- Y (Im-3m): Volume per atom of the Fddd phase of yttrium (oF16), measured under 123 GPa: value (measured) 13.92 A^3/atom
- Zr (Im-3m, polycrystal, 295 K): Volume per atom of bcc (beta) Zr compressed to 69.9 GPa at room temperature (down from 17.514 A^3 at 36.0 GPa): value (measured) 15.132 A^3/atom
- Rb (I41/amd, 300 K): Volume per atom of I41/amd (tI4, Rb-V) rubidium under a pressure of 30 GPa at 300 K, against 92.9 A^3 for bcc rubidium at ambient pressure (the difference includes the compression): value (measured) 22.1 A^3/atom
- Zr (Im-3m, polycrystal, 295 K): Volume per atom of bcc (beta) Zr compressed to 36.0 GPa at room temperature, just above the pressure at which the bcc phase forms: value (measured) 17.514 A^3/atom
- Al (Fm-3m, polycrystal, 295 K): Atomic volume of hcp Al at 235 GPa and room temperature, against 8.274 Å^3 for the coexisting fcc Al (no change within error on going from fcc to hcp): value (measured) 8.269 A^3/atom
- SiNi (P213, powder): Volume per atom of NiSi in the MnP-type Pnma phase at ambient pressure and room temperature (the P213 phase has 11.4289 A^3 per atom): value (measured) 12.15 A^3/atom